The energy gap of MoH2Te2O8 is about 3.39 eV.

Rb2Te's energy gap is 3.3 eV.

$E_g$(Rb2TeI6) = 1.43 eV.

SiBiTe3 ($E_g$ = 0.25 eV) is a narrow-gap material.

ThTeO is known to have an energy gap of 1.45 eV.

SnSe0.8Te0.2 is characterized by an energy gap of 0.6 eV.

How wide is the energy gap in ZrTe5? It's 0.07 eV.

NdCuTeO has a 2.26 eV energy gap.

The conduction band of SnSe0.9Te0.1 lies 0.76 eV above its valence band.

With an energy gap of 0.28 eV, AgPbBiTe3 is a narrow-gap material.